| Material | Gap (eV) |
|---|---|
| PbTb₂Te₄ | 0.49 |
| Sr₂PbO₄ | 1.75 |
| Zn₃Pb₃TeP₂O₁₄ | 4.9 |
| Pb0.6Ge0.4Se | 0.4 |